Band gap
- Sr2ZnTeO6: 4.14 eV
- Fe2B2O5: 3.6 eV